Cu₉Al₄ has no band gap: it is a metal.

It takes approximately 1.8 eV to lift an electron across the band gap of LaGdCuO₄.

Copper(II) metaborate (CuB₂O₄) is known to have a band gap of 4.0 eV.

The band gap of CuGe₂Hf is 0 eV, as it is metallic.

Sr₂Cu(ClO)₂ has a wider band gap (2.0 eV) than CsCu₅Se₃ (1.4 eV).

Cu₃Cd₂In₃S₈ (Eg = 1.43 eV) is a semiconductor.

CuGaSe0.75Te1.25 possesses a band gap of 1.44 eV.

The valence and conduction bands of Sr₂GaO₃CuSe are separated by 1.86 eV.

The band gap in Cu₃LiSn₂O₆ amounts to 2.2 eV.